Ba2Sb2O2S3 is a semiconductor with a band gap of 2.78 eV. For RbEr2AsS7, E_g = 2.42 eV. PbGeS3 is a semiconductor with a band gap of 2.57 eV. What is the band gap of PrMo6S8? It has none, as it is a metal. BaSn2S5 is a semiconductor. Its band gap is 2.35 eV. Li2TeS3 is a semiconductor with a band gap of 1.95 eV. SnS1.62Se0.38 is a semiconductor. Its band gap is about 1.79 eV. Pb5Sb4S11 is characterized by a band gap of about 1.32 eV. NiNb3S6 has no band gap: it is a metal. Ce6Si4S17 has a 2.56 eV band gap.